{"formula": "YbMgSn (P-62m, powder)", "source": "experimental", "unit cell": "a = 7.645 Å, c = 4.696 Å"}
{"formula": "ThCu2 (P6/mmm)", "source": "experimental", "unit cell": "a = 4.387 Å, c = 3.472 Å, 19.29 Å³ per atom"}